Bi₃O₄Cl possesses a forbidden gap of around 2.8 eV. Take the forbidden gap of Bi₂YO₄Cl to be 2.5 eV. The conduction band of Ca₅Bi₂(NH)₂ lies approximately 0.94 eV above its valence band. BiRhO₃ is characterized by a forbidden gap of about 1.3 eV. Bi₂Ir is metallic, so its forbidden gap is 0 eV. Another example is bismuth titanate (Bi₄Ti₃O₁₂), with a forbidden gap of 3.1 eV. Bi₂InTaO₇ is a semiconductor whose forbidden gap is around 2.81 eV. The conduction band of Ge(BiTe₂)₂ lies about 0.2 eV above its valence band. SrPd₂Bi₂ has no forbidden gap: it is a metal. How wide is the forbidden gap in Al₂Ag₂Bi₂S₃Cl₈? It's 2.2 eV.